Table 6. Band gap of some solids
Material	$E_g$ (eV)
RbLaTa₂O₇	3.88
LaTaO₂N	1.9
K₃Ta₃B₂O₁₂	4.0
TaO₂F	4.1